{"formula": "Ba2CoS3 (Pnma, by susceptibility and heat capacity, on a polycrystal, at low temperature)", "source": "measured", "magnetic order": "antiferromagnetic"}
{"formula": "YbAlB4 (Pbam, down to 0.4 K, by heat capacity)", "source": "measured", "magnetic order": "none"}